With a band gap of 1.8 eV, LaGdCuO4 is a semiconductor.

Gd4GaSbS9 is a semiconductor with a band gap of about 2.41 eV.

Gadolinium aluminate (GdAlO3) has a band gap of approximately 7.08 eV.

Ca2GdSbO6 is a wide-gap material. Its band gap is about 4.7 eV.

How wide is the band gap in Gd2SeO2? It's approximately 3.6 eV.

The conduction band of GdPdBi lies 0.08 eV above its valence band.